Reported measurements

## CrSBr (Pmmn, nanostructure, 15 nm, 1.7 K): Saturation magnetostriction of a suspended 15 nm CrSBr flake at 1.7 K and zero gate voltage: size of the in-plane strain change, averaged over a and b, when a field turns the layer-alternating antiferromagnet into the state with all Cr spins parallel. Given as a magnitude
Measured results
value: 2.3 10^-5 strain